Gap
- copper indium disulfide: 1.53 eV
- CsIn0.33W1.67O6: 3.5 eV